Energy gap
- cadmium orthogermanate (Cd₂GeO₄): 3.15 eV
- Cd3As1.32P0.68: 0.23 eV
- Ba₂Cd(BO₂)₆: 4.59 eV
- CdYb₂S₄: 2.5 eV
- cadmium telluromolybdate (CdMoTeO₆): 3.59 eV
- cadmium germanium diarsenide (CdGeAs₂): 0.53 eV